Band gap
- Mg0.375Mn0.625GeN2: 2.7 eV
- HgEuGeSe4: 1.97 eV
- LuGe2: 0 eV
- Ce(AgGe)2: 0 eV
- bismuth orthogermanate: 4.1 eV
- Tl2GeTe5: 0.17 eV
- CsBiGeS4: 2.28 eV
- URh2Ge2: 0 eV
- CeNiGe2: 0 eV
- Sr1.3Pb0.7GeSe4: 1.65 eV